Cobalt diantimonide ($E_g$ = 0.17 eV) is a narrow-gap material. Hf3Co(CuS4)2 is a narrow-gap material whose bandgap is 0.22 eV. What is the bandgap of dicobalt germanide (Co2Ge)? It has none, as it is a metal. Cobalt digermanide is a metal ($E_g$ = 0 eV). YGa5Co has no bandgap: it is a metal. Zr2Co is a metal ($E_g$ = 0 eV). Cobalt phosphosulfide has a 0.4 eV bandgap. C2CoTh has a bandgap of 0 eV. It is a metal. UCoGe has no bandgap: it is a metal. Cobalt diselenide is a metal, with no bandgap.